Experimental results

composition & method & value [mol% GeSe] \\
\hline
GeTe (R3m): Solubility limit of GeSe in rhombohedral GeTe: the largest share of Te replaceable by Se (within 3 mol%) in the single rhombohedral phase, beyond which a hexagonal phase appears & experiment & 52 \\
PbSe (Fm-3m, polycrystal): Approximate solubility limit of GeSe in rocksalt PbSe (0.45% Sb-doped, annealed at 923 K and cooled over 5 h), in mol% GeSe; the lattice contracts linearly with Ge content up to this limit & experiment & 12 \\